Table 7. Band gap of some solids
Material	Eg (eV)
Bi2Te1.5S1.5	0.2
U3Bi4Ni3	0.1